| Material | $E_g$ (eV) |
|---|---|
| Sm4GaSbS9 | 2.23 |
| TmNiSb | 0.26 |
| InSb2Se4Br | 1.35 |
| Sb4Cl2O5 | 3.4 |
| MnSb2Se4 | 0.31 |
| Mg3Sb1.1Bi0.9 | 0.24 |